How wide is the band gap in ThO2? It's 5.75 eV.

Mg3(VO4)2 exhibits a band gap of 3.85 eV.

GdAl3(BO3)4 has a 7.08 eV band gap.

YInO3 (Eg = 3.8 eV) is a wide-gap material.